As measured, Mg2Sn (Fm-3m) is found to have an elastic constant C11 of 82 GPa.

As measured, Al0.68Sc0.32N (P63mc) is found to have an elastic constant C11 of 307 GPa.

As measured, SiO2 (P3121, alpha-quartz (trigonal, point group 32), 303.15 K) is found to have an elastic constant C11 of 87 GPa.

Ge3Pb5O11 (P3, 298 K) was studied experimentally, and its elastic constant C11 equals 68 GPa.